Measured properties

In the laboratory, Fe0.75Pt0.25 (Fm-3m) shows a saturation moment per atom of 2 μB.